Bandgap
- Gd4O4Se3: 1.46 eV
- Tb2O3: 3.8 eV
- LaOI: 4.82 eV
- OsZr: 0 eV
- OsTa: 0 eV
- OsB2: 0 eV